For CdSnO₃, E_g = 3.0 eV. It takes 2.4 eV to lift an electron across the bandgap of TaIrSn. Cs₂SnAs₂Se₉ exhibits a bandgap of around 1.45 eV. For Pd₂YSn, the bandgap is zero. Pd₃Sn₂ is a metal, with no bandgap. NaK₃Sn₃Se₈ is a semiconductor. Its bandgap is around 2.2 eV.